Table 9. Energy gap of some solids
Material	E_g (eV)
Pb9Sb22S42	1.48
AsSBr	2.5
Ag2CdSiS4	2.56
BaCu3InS4	2.02
NaInS1.5Se0.5	2.89
Sb2S3	1.7
ZnS2	2.7
SnP2S6	2.3
MgDy2S4	2.38
Cu2FeSnS4	1.5